Laboratory data

By experiment, one obtains for PbSeO4 (P21/c, powder, diffuse reflectance) a band gap of 4.3 eV.

By experiment, one obtains for Bi0.89Yb0.1Er0.01OBr (P4/nmm, doped, tetragonal, UV-Vis absorption spectroscopy) a band gap of 2.72 eV.

Measurements on GaAs0.77P0.23 (F-43m, spectroscopic ellipsometry, 300 K) yield a band gap of 1.71 eV.

Measurements on Y4AlSiNO8 (P21/c, powder, diffuse reflectance, 295 K) yield a band gap of 4.56 eV.

By experiment, one obtains for CuGa0.25In0.75Se2 (I-42d, film, transmittance and reflectance) a band gap of 1.12 eV.

By experiment, one obtains for Li0.6Cu1.4ZnSnS4 (I-4, film, UV-visible spectroscopy) a band gap of 1.81 eV.

By experiment, one obtains for AgIn5S8 (Fd-3m, optical absorption) a band gap of 1.8 eV.

By experiment, one obtains for Sb2S3 (Pnma, film, orthorhombic stibnite, spectroscopic ellipsometry with Tauc analysis) a band gap of 1.72 eV.

Measurements on GaNb4S8 (F-43m, cubic lacunar spinel, infrared reflectivity, 300 K) yield a band gap of 0.13 eV.

Measurements on Cu2Zn0.53Cd0.47SnS4 (I-4, optical absorption, 295 K) yield a band gap of 1.27 eV.